Nd4InSbS9 is characterized by a band gap of about 2.12 eV. The band gap in Sr2InO3CuSe amounts to about 1.88 eV.